{"formula": "DyTiSi (P4/nmm, powder)", "source": "lab-measured", "unit cell": "a = 4.025 Å"}
{"formula": "NaLiGe4O9 (Pca21)", "source": "lab-measured", "unit cell": "a = 15.9 Å, b = 4.683 Å, c = 9.322 Å, 11.57 Å³ per atom"}
{"formula": "Fe1.942P0.035O3 (R-3c)", "source": "lab-measured", "unit cell": "a = 5.034 Å, c = 13.759 Å"}
{"formula": "Gd(SiNi)2 (I4/mmm, polycrystal, 20 K)", "source": "lab-measured", "unit cell": "a = 3.973 Å, c = 9.583 Å"}
{"formula": "Cr1.06Ni4.94 (Fm-3m)", "source": "lab-measured", "unit cell": "a = 3.537 Å"}
{"formula": "CeRuSn (C2/m, monoclinic CeCoAl-type superstructure, doubled along c, 325 K)", "source": "lab-measured", "unit cell": "a = 11.565 Å, b = 4.759 Å, c = 10.222 Å"}
{"formula": "C8H12N8O5 (P-1, 298 K)", "source": "lab-measured", "unit cell": "9.04 Å³ per atom"}
{"formula": "H9C4N2Cl (C2/c, 293 K)", "source": "lab-measured", "unit cell": "9.49 Å³ per atom"}
{"formula": "Y3Al5O12 (Ia-3d)", "source": "lab-measured", "unit cell": "a = 12.01 Å, 10.83 Å³ per atom"}
{"formula": "C4H4N2O (P21/c, 100 K)", "source": "lab-measured", "unit cell": "8.95 Å³ per atom"}
{"formula": "Cs2PdCl4 (P4/mmm, powder)", "source": "lab-measured", "unit cell": "a = 7.41 Å, c = 4.676 Å"}
{"formula": "C7H2O9Pr (P-1, 296 K)", "source": "lab-measured", "unit cell": "12.40 Å³ per atom"}
{"formula": "Fe2CuS3 (Pnma)", "source": "lab-measured", "unit cell": "a = 6.234 Å, b = 11.12 Å, c = 6.468 Å, 18.68 Å³ per atom"}
{"formula": "SmCuSi (P63/mmc)", "source": "lab-measured", "unit cell": "a = 4.185 Å, c = 7.669 Å, 19.39 Å³ per atom"}
{"formula": "As2S3 (P21/c)", "source": "lab-measured", "unit cell": "23.38 Å³ per atom"}
{"formula": "Ba3Sc2Cu2S2O5 (I4/mmm, powder)", "source": "lab-measured", "unit cell": "c = 27.136 Å"}
{"formula": "KInSe2 (C2/c)", "source": "lab-measured", "unit cell": "31.17 Å³ per atom"}
{"formula": "Co0.75Mn0.25Fe2O4 (Fd-3m)", "source": "lab-measured", "unit cell": "a = 8.376 Å"}
{"formula": "LaSF (P4/nmm, powder)", "source": "lab-measured", "unit cell": "a = 4.042 Å"}
{"formula": "SiC6O8N4H12 (P-1, 173 K)", "source": "lab-measured", "unit cell": "10.42 Å³ per atom"}
{"formula": "VNbTaW (Im-3m)", "source": "lab-measured", "unit cell": "a = 3.204 Å"}
{"formula": "HfW2 (Fd-3m)", "source": "lab-measured", "unit cell": "a = 7.591 Å, 18.23 Å³ per atom"}
{"formula": "FeMo2O10 (P-1)", "source": "lab-measured", "unit cell": "14.58 Å³ per atom"}
{"formula": "C6H7O3F (P1, 150 K)", "source": "lab-measured", "unit cell": "8.39 Å³ per atom"}